Reported measurements

| composition | unit cell, measured |
|---|---|
| C6H10INO2 (P-1, 293 K) | a = 6.165 Å, b = 6.762 Å, c = 11.761 Å |
| Zr3.24Sn0.76 (Pm-3n) | a = 5.627 Å |
| HfVF6 (Fm-3m) | a = 8.042 Å, 16.25 Å³ per atom |
| NaYbS2 (R-3m) | a = 3.91 Å, c = 20 Å, 22.07 Å³ per atom |